The gap in EuV2BiO8 amounts to around 2.64 eV.

The gap is 2.82 eV in Ca4Bi6O13, against 0.1 eV in yttrium palladium bismuthide (YPdBi).

Bismuth telluride iodide (BiTeI) (E_g = 0.38 eV) is a narrow-gap material.